Indium trifluoride is an insulator whose band gap is 8.2 eV.

Potassium calcium trifluoride (KCaF₃) has a band gap of around 10.86 eV.

KSrCO₃F is characterized by a band gap of approximately 6.36 eV.

It takes about 4.1 eV to lift an electron across the band gap of tantalum dioxide fluoride (TaO₂F).

Eg(aluminium fluoride (AlF₃)) = 11.0 eV.

Titanium oxydifluoride (TiOF₂) (Eg = 2.97 eV) is a semiconductor.

The conduction band of gadolinium fluorosulfide (GdSF) lies 2.53 eV above its valence band.

Sn₃PO₅F is a wide-gap material with a band gap of 3.62 eV.

Lithium fluoride (LiF) is characterized by a band gap of around 13.7 eV.

The band gap in LaS0.813Se0.187F amounts to around 2.53 eV.